- LuPd3 (Pm-3m, give or take 0.5, from 2 to 8 K, by relaxation calorimetry, on a polycrystal): Sommerfeld coefficient (experimental) 3.5 mJ/(mol K²)